Y2Fe14B is a metal (Eg = 0 eV).

How wide is the forbidden gap in CaB6? It's 1.0 eV.

ScB2 has a forbidden gap of 0 eV. It is a metal.

Mo5SiB2 is a metallic conductor, and has no forbidden gap.

For Al(FeB)2, the forbidden gap is zero.

For RbBe2BO3F2, the forbidden gap is around 8.18 eV.

ErB4Rh4 is a metal, with no forbidden gap.

The accepted value for the forbidden gap of YMoB4 is 0.28 eV.

B4C is a semiconductor whose forbidden gap is around 2.09 eV.

YB4 has a forbidden gap of 0 eV. It is a metal.